Gold diantimonide (AuSb2) has an energy gap of 0 eV. It is a metal.

AuPb3 is a metal, with no energy gap.

With an energy gap of around 1.93 eV, KPAuSe3 is a semiconductor.

In2Au is a metal (Eg = 0 eV).